- Au (Fm-3m): Ratio of orbital to spin magnetic moment of a dilute Co impurity (about 1 at.%) in fcc Au, in a 7 T field at temperatures down to 4 K; positive means the orbital moment is parallel to the spin moment: value (experimental) 33 %
- TiO2 (P21/c, powder): Approximate volume reduction of TiO2 across the high-pressure transition from rutile to the baddeleyite (P21/c) structure, in which Ti coordination rises from six to seven; positive means baddeleyite has the smaller volume: value (experimental) 9 %
- Pt (Fm-3m): Change of the top interlayer spacing of clean Pt(111) relative to the bulk spacing, by surface X-ray diffraction (positive: outward relaxation; equal to 0.045 +/- 0.005 A): value (experimental) 2 %
- CaGeO3 (P-1): Share of tetrahedral site T3 occupied by Si in wollastonite-type CaGeO3 with 15% of all Ge replaced by Si (below 15% means that Si avoids this site): value (experimental) 3.5 %